TlGaSn₂Se₆
Band gap: 1.86 eV

CdSnSBr₂
Band gap: 2.72 eV

CdSnO₃
Band gap: 3.0 eV

Sn0.97Ni0.03O2
Band gap: 3.76 eV

Ca₂SnS₄
Band gap: 2.32 eV

NaSn0.5Fe0.5S2
Band gap: 1.5 eV